The band gap in CuGa3Se5 amounts to 1.82 eV.

CuGaS0.5Se1.5 possesses a band gap of 1.87 eV.